For MoH2Te2O8, $E_g$ = 3.39 eV.

MoBe12 has a bandgap of 0 eV. It is a metal.